Mn3Ge (P63/mmc, 300 K): Directional Poisson ratio nu_ca: minus the strain along c divided by the strain along a, under uniaxial (not biaxial) stress along a, for strains of -0.17% to +0.07%. Positive means c contracts when a is stretched by measurement -> value 0.035 1
MgCr2O4 (Fd-3m, powder): Inversion parameter (fraction of tetrahedral Mg sites holding Cr, paired with Mg-on-Cr antisites) of MgCr2O4 annealed at 900, 1100 and 1300 °C: zero within two standard deviations, so no antisite pairs were detected by powder X-ray diffraction by measurement -> value 0 1